Values from experiment

formula, source, value [at.% Pd]
"PtS (P42/mmc, 1373 K): Solubility limit of Pd replacing Pt in tetragonal PtS (cooperite) at 1100 °C, Ni-free: the highest Pd content of the PtS structure, in atomic per cent (apparently of all atoms, sulfur included)", measured, 12.8